The conduction band of GeS0.39Se0.61 lies 1.33 eV above its valence band.

The bandgap of Li2CdSiS4 is approximately 3.76 eV.

For ZnHg3S2Cl4, the bandgap is around 2.65 eV.

For MnAs3H4S6N, Eg = 2.08 eV.

PbGeS3 is a semiconductor whose bandgap is 2.57 eV.

ZrSnS3 is known to have a bandgap of 1.16 eV.